The band gap is 3.14 eV for NdCuO₂, 4.54 eV for RbNdTa₂O₇, 0 eV for NdO, 21.58 eV for Ne, 0.38 eV for ScNiSb, 0 eV for LaNiAl, 5.1 eV for LiNiPO₄, 0 eV for La₆Ni₆P₁₇, 2.7 eV for CuNi(CN)₄ and 0 eV for UNiGa.